Li₂PdO₃ is a semiconductor whose gap is 2.29 eV.

Y₂PdGe₃ has no gap: it is a metal.

The gap of Ca₃Pd₄Bi₈ is 0 eV, as it is metallic.

InPd has no gap: it is a metal.